The band gap of Eu(CdP)₂ is 1.23 eV.

For ScV0.4P0.6O4, $E_g$ = 3.61 eV.

For CuBi(PSe₃)₂, the band gap is 1.2 eV.

KEuPSe₄ is a semiconductor. Its band gap is about 1.88 eV.